Another example is BaTiS3, with a bandgap of around 0.3 eV. Consider Ba5Ta4O15, which has a bandgap of 3.9 eV. The valence and conduction bands of Ba2ThCu2S5 are separated by about 1.86 eV. The valence and conduction bands of Ba3Zr2S7 are separated by approximately 1.28 eV.